| Material | Band gap (eV) |
|---|---|
| Ag₆HgSiSe₆ | 1.0 |
| CuAgZnSnS₄ | 1.4 |
| AgTlTe₂ | 0.6 |
| Ba2MnO2Ag1.86Se2 | 1.18 |